The conduction band of LiEuAsS₃ lies 2.0 eV above its valence band.

How wide is the band gap in europium monosulfide (EuS)? It's 1.65 eV.